{"formula": "Li2O2 (P63/mmc, powder)", "source": "measured", "bulk modulus [GPa]": 94.77}
{"formula": "Fe85Si15 (Im-3m, bcc, 300 K)", "source": "measured", "bulk modulus [GPa]": 157.8}
{"formula": "PbGa6Te10 (P3221, ceramic, alpha, trigonal filled beta-Mn type, 298 K)", "source": "measured", "bulk modulus [GPa]": 21.4}
{"formula": "ZnSiO3 (R-3, powder)", "source": "measured", "bulk modulus [GPa]": 216}
{"formula": "Ag3AuTe2 (I4132, powder, cubic petzite)", "source": "measured", "bulk modulus [GPa]": 52}
{"formula": "Fe2SiO4 (Pnma)", "source": "measured", "bulk modulus [GPa]": 137.9}
{"formula": "KNbO3 (Amm2)", "source": "measured", "bulk modulus [GPa]": 142}
{"formula": "Re7B3 (P63mc)", "source": "measured", "bulk modulus [GPa]": 391}
{"formula": "Al2SiO5 (Pnma)", "source": "measured", "bulk modulus [GPa]": 164}
{"formula": "CoSb3 (Im-3, powder, skutterudite (CoAs3 type))", "source": "measured", "bulk modulus [GPa]": 95}
{"formula": "WB (I41/amd, powder)", "source": "measured", "bulk modulus [GPa]": 381}
{"formula": "EuGe3Ir (I4mm, powder, 295 K)", "source": "measured", "bulk modulus [GPa]": 100}
{"formula": "Lu2SiO5 (C2/c, polycrystal, 295 K)", "source": "measured", "bulk modulus [GPa]": 113}
{"formula": "SiO2 (P42/mnm, polycrystal)", "source": "measured", "bulk modulus [GPa]": 300}
{"formula": "EuNi2P2 (I4/mmm)", "source": "measured", "bulk modulus [GPa]": 103}
{"formula": "FeGe(OH)6 (P42/n, tetragonal stottite, 300 K)", "source": "measured", "bulk modulus [GPa]": 78.4}